Measured properties

compound, source, value [kOe]
"MnSO4 (Cmcm, powder): Saturation field of antiferromagnetic MnSO4 at low temperature: the applied magnetic field needed to force all Mn spins parallel (about 5 muB per Mn), the parallel state lying above the antiferromagnetic one in energy at zero field", measured, 250